| Compound | Eg (eV) |
|---|---|
| PbBr2 | 4.23 |
| Cs2SnCl4.25Br1.75 | 3.77 |
| CsSnI2Br | 1.4 |
| CuBr | 2.99 |
| Cs2Sn2IBr5 | 1.71 |
| CsCuBr3 | 1.8 |
| Cs3Bi0.96Sb1.04Br9 | 2.47 |
| SnBr2 | 3.4 |
| BiTeBr | 0.62 |
| Cs3Bi2Br4.44I4.56 | 2.13 |